CuYO2 has a 3.5 eV gap. Eg(Sr4V2(Se2O7)3) = 2.66 eV. The accepted value for the gap of CeScO3 is about 2.91 eV. ZnTa2O6 is a wide-gap material whose gap is about 4.36 eV. Eg(YRuO3) = 0.07 eV. Ag2Nb4O11 is a wide-gap material with a gap of around 3.1 eV. The gap of BaTi2O5 is 3.4 eV. Consider LiTaO3, which has a gap of 4.7 eV. The gap of Zn3Pb3TeV2O14 is around 3.68 eV. The accepted value for the gap of ScNbO4 is around 4.8 eV.